Reported measurements

LiYbSe2 (Fd-3m, powder, cubic pyrochlore, 300 K) | measured | unit cell a = 11.24 Å
USi2 (I41/amd) | measured | unit cell a = 3.92 Å, c = 14.15 Å, 18.1 Å³ per atom
PbWO4 (I41/a, 290 K) | measured | unit cell a = 5.46 Å, c = 12.05 Å, 15.0 Å³ per atom
In2.67S3.9Se0.1 (Fd-3m) | measured | unit cell a = 10.79 Å
ScC4NO10 (P6222, 293 K) | measured | unit cell a = 9.01 Å, c = 11.25 Å, 16.5 Å³ per atom
TaCu3Se4 (P-43m, powder) | measured | unit cell a = 5.66 Å
LaSi4Ni9 (I4/mcm) | measured | unit cell a = 7.87 Å, c = 11.48 Å, 12.7 Å³ per atom
Cs2NaTlF6 (Fm-3m) | measured | unit cell a = 8.99 Å
Nb0.1Pt0.9 (Fm-3m) | measured | unit cell a = 3.93 Å
SbI(OF4)2 (P21/c) | measured | unit cell a = 5.72 Å, b = 9.96 Å, c = 12.56 Å
Bi (R-3m) | measured | unit cell a = 4.55 Å, c = 11.86 Å, 35.4 Å³ per atom
Ga2H6C3P3O9 (P-1) | measured | unit cell 10.9 Å³ per atom